How wide is the bandgap in Ir₆In₃₂S₂₁? It's about 1.48 eV.

The bandgap of PtSbS is 0 eV, as it is metallic.

Na₆Cd₇S₁₀ is a semiconductor. Its bandgap is approximately 2.62 eV.

What is the bandgap of NdMo₆S₈? It has none, as it is a metal.

The bandgap in Mn₃As₂H₂₆S₈N₁₀ amounts to approximately 2.46 eV.

Consider MgY₆Si₂S₁₄, which has a bandgap of about 2.26 eV.

InSb₂S₄Cl has a bandgap of about 1.8 eV.

Take the bandgap of SnS1.4Se0.6 to be around 1.65 eV.

MgY₂S₄ is characterized by a bandgap of 2.38 eV.

For KCuCe₂S₆, the bandgap is approximately 1.8 eV.